Bandgap
- CFe2Si2Y2: 0 eV
- Li2ZnSiS4: 3.9 eV
- Fe2SiSe4: 0.66 eV
- CaPtSi3: 0 eV
- rhenium disilicide: 0.13 eV
- Zr5Si3: 0 eV